With a bandgap of 1.88 eV, Ca₅Sb₂(NH)₂ is a semiconductor. The accepted value for the bandgap of C₁₆H₂₄Cl₄CuN₂ is around 2.53 eV. How wide is the bandgap in RbH₃(SeO₃)₂? It's approximately 4.84 eV. SiHO0.14 is known to have a bandgap of 2.47 eV. EuH₂ has a 1.85 eV bandgap. Another example is Cu₆Ge₆O₂₄H₁₂, with a bandgap of 3.76 eV.